Measured properties

compound	value (measured) [A m2/kg]
Fe3N (P6322, powder, 80 K): Saturation magnetization at 80 K of interstitial-rich ε iron nitride with 29.4% of its N replaced by C, Fe2(N0.706C0.294)0.92 (1.38 N+C per 3 Fe), up from 71 A m2/kg for carbon-free Fe2N0.91 of nearly the same interstitial content	103